Some typical values of the energy gap are 2.59 eV for Ca5Mg4(VO4)6, 6.97 eV for Ba2Mg(BO2)6, 0.82 eV for Mg3Sb2, 3.9 eV for LiMgP0.83V0.17O4, 0 eV for CeMg3, 0 eV for CeMg2Cu9, 4.8 eV for CsMgI3, 5.6 eV for MgSiN2, 4.6 eV for LaMg0.6667Ta0.3333O3 and 1.9 eV for MgB7.